Cr3C2 has a bandgap of 0 eV. It is a metal.

U3Sb4Co3 has no bandgap: it is a metal.